The accepted value for the bandgap of barium titanium selenide is 0.2 eV.

With a bandgap of 4.9 eV, LiH3(SeO3)2 is a wide-gap material.

Ga0.8In1.2Se3 is a semiconductor whose bandgap is approximately 2.19 eV.

The bandgap in bismuth(III) selenide amounts to 0.27 eV.